The band gap of YBa₂Cu₃O₆ is about 1.7 eV.

The conduction band of CsCu₅S₃ lies around 1.41 eV above its valence band.

BaPrCuS₃ is a semiconductor. Its band gap is approximately 2.1 eV.

With a band gap of around 1.65 eV, Cu₂MgSn₃S₈ is a semiconductor.

The valence and conduction bands of Cu₂PHO₅ are separated by about 3.2 eV.

The conduction band of ScCuCa0.03O2 lies about 3.9 eV above its valence band.